TlBr (Eg = 2.68 eV) is a semiconductor.

InBr exhibits an energy gap of 2.13 eV.

How wide is the energy gap in Hg3AsSe4Br? It's 2.1 eV.

Cs3Bi1.6Sb0.4Br9's energy gap is approximately 2.52 eV.

Eg(Cs2SnGeBr6) = 1.9 eV.

Cs3Bi2I6Br3 (Eg = 2.05 eV) is a semiconductor.